Reported measurements

compound, source, value [Mbar]
"CaO (Fm-3m, 295 K): Bulk modulus of CsCl-type (B2, Pm-3m) CaO at 550 kbar (55 GPa) and room temperature, against 3.04 Mbar for rocksalt CaO at the same pressure", experimental, 2.96
"Si(NiO2)2 (Fd-3m, 296 K): Polyhedral bulk modulus (-V dP/dV) of the NiO6 octahedron in spinel Ni2SiO4 under hydrostatic pressure (not biaxial strain), from a linear fit of measured octahedral volumes between 1 atm and 38.2 kbar at 23 C; positive means the octahedron shrinks as pressure rises; uncertainty 0.1 Mbar", experimental, 1.7
"TiSi2 (Fddd, powder, along a): Compression of the a axis (8.27 A) of C54 TiSi2 under hydrostatic pressure: linear modulus Ba = -a dP/da, the inverse of the linear compressibility (positive: the axis shortens)", experimental, 3.18
"Fe (Im-3m, 1428 K): Elastic constant C44 of iron after the change from bcc to fcc (gamma), at 1428 K and ambient pressure; the value for the fcc phase itself, not a difference", experimental, 0.77